According to lab measurements, Sn (Fd-3m, 298.15 K) has a standard entropy of 44 J/(mol K).
In the laboratory, Tm2O3 (Ia-3, 298.15 K) shows a standard entropy of 140 J/(mol K).
According to lab measurements, C3H12BN (R3m, 298.15 K) has a standard entropy of 170 J/(mol K).
According to lab measurements, UO2 (Fm-3m, 298.15 K) has a standard entropy of 77 J/(mol K).
In the laboratory, Mn3Al2(SiO4)3 (Ia-3d, polycrystal, 298.15 K) shows a standard entropy of 335 J/(mol K).
In the laboratory, InP (F-43m, 298.15 K) shows a standard entropy of 62 J/(mol K).
In the laboratory, ZnS (P63mc, 298.15 K) shows a standard entropy of 59 J/(mol K).
In the laboratory, Ag7AsS6 (P213, give or take 1.4, at 298 K, by electromotive force measurements) shows a standard entropy of 594 J/(mol K).
According to lab measurements, Li17Si4 (F-43m, 298 K) has a standard entropy of 468 J/(mol K).
According to lab measurements, Mg2SiO4 (Pnma, 298.15 K) has a standard entropy of 95 J/(mol K).
According to lab measurements, CaCO3 (Pnma, 298.15 K) has a standard entropy of 88 J/(mol K).
In the laboratory, Li2Si2O5 (Ccc2, powder, 298.15 K) shows a standard entropy of 122 J/(mol K).
In the laboratory, Mg3Al2Si3O12 (Ia-3d, 298.15 K) shows a standard entropy of 266 J/(mol K).
According to lab measurements, BaMoO3 (Pm-3m, powder, cubic perovskite, 298 K) has a standard entropy of 111 J/(mol K).
According to lab measurements, FePO4 (P3121, 298.15 K) has a standard entropy of 122 J/(mol K).
In the laboratory, Fe1.11Te (P4/nmm, 298.15 K) shows a standard entropy of 89 J/(mol K).
According to lab measurements, TiO2 (Pbcn, 298.15 K) has a standard entropy of 47 J/(mol K).
According to lab measurements, InSe (P63/mmc, 298.15 K) has a standard entropy of 82 J/(mol K).
According to lab measurements, BaO (Fm-3m, 298.15 K) has a standard entropy of 72 J/(mol K).
According to lab measurements, TlAg9Te5 (R-3c, 298 K) has a standard entropy of 810 J/(mol K).
According to lab measurements, CuAsO5.5H4 (P-1, powder, triclinic pushcharovskite, 298.15 K) has a standard entropy of 176 J/(mol K).
According to lab measurements, NpO2 (Fm-3m, 298.15 K) has a standard entropy of 80 J/(mol K).
In the laboratory, CsF (Fm-3m, 298.15 K) shows a standard entropy of 93 J/(mol K).
According to lab measurements, HgS (P3221, at 298 K) has a standard entropy of 82 J/(mol K).